Palladium has no forbidden gap: it is a metal.

U2Pd2In is a metallic conductor, and has no forbidden gap.